The conduction band of Ga2Sn2S5 lies approximately 2.14 eV above its valence band.

Cu2BaSnSe2S2's bandgap is about 1.63 eV.

With a bandgap of around 2.3 eV, KBa2SnS4Cl is a semiconductor.

Cu6Sn5 has a bandgap of 0 eV. It is a metal.

Another example is Cs2Sb2Sn3S10, with a bandgap of approximately 2.34 eV.

For UPd2Sn, the bandgap is zero.

Nb2SnO6 has a bandgap of 2.3 eV.

Consider Pb0.97Sn0.03Se, which has a bandgap of 0.24 eV.

Gd2Sn2O7 exhibits a bandgap of around 4.9 eV.

NpSn3 has no bandgap: it is a metal.